The bandgap is 1.4 eV for Rh2O3 (I), 0 eV for RhBe2, 0 eV for LiGa2Rh, 0 eV for GdRh2Si2, 0 eV for NpRh3 and 0 eV for Ca3B6Rh8.